For AsOsZr, the band gap is zero. Os2Si3's band gap is 2.3 eV. OsSi is characterized by a band gap of about 0.34 eV. Ca2FeOsO6 is known to have a band gap of around 1.2 eV.